KPbBiSe3 is a semiconductor. Its band gap is around 0.58 eV. The valence and conduction bands of KV3O8 are separated by about 1.91 eV.